Table 9. Bandgap of some solids
Material	$E_g$ (eV)
BaGe7P12	1.6
MgTi2(PO5)2	3.37
nickel orthophosphate (Ni3(PO4)2)	4.74
yttrium monophosphide	1.0
SrCd2P2	1.29
Ti2Te2P	0
As0.7P0.3	0.28
Cs5P5Se12	2.17
KSbP2S6	2.9
La3Ni4P4O2	0